The accepted value for the band gap of Tb₄Ti(SeO)₄ is approximately 0.33 eV.

It takes 2.35 eV to lift an electron across the band gap of copper tantalum selenide (Cu₃TaSe₄).